Band gap
- Li6PS5Cl: 3.88 eV
- Cs2SnCl5.11Br0.89: 4.42 eV
- CoCl2: 3.35 eV
- Rb4CuSb2Cl12: 0.9 eV
- Sb4Cl2O5: 3.4 eV
- CsNiCl3: 3.51 eV
- CsPbBr2.1Cl0.9: 2.47 eV
- KBa2SnS4Cl: 2.3 eV
- Cs2LiYCl6: 7.5 eV
- Ca3Cu2O4Cl2: 1.4 eV